In8S2.82Te12.18 is a semiconductor whose forbidden gap is 1.12 eV.

ZnS has a 3.67 eV forbidden gap.

For Mo₆I₂S₆, the forbidden gap is zero.

MgY₂S₄'s forbidden gap is about 2.38 eV.

The forbidden gap is 5.5 eV in BeS, against 0.9 eV in Cr₂S₃.

How wide is the forbidden gap in NiS₂? It's about 0.27 eV.

Li₄MgGe₂S₇ has a forbidden gap of around 4.12 eV.

The forbidden gap of Eu₂ZnGe₂S₆O (2.35 eV) is narrower than that of Zn₃(PS₄)₂ (3.3 eV).